The conduction band of HgIBr lies around 2.7 eV above its valence band.

What is the forbidden gap of BaHg? It has none, as it is a metal.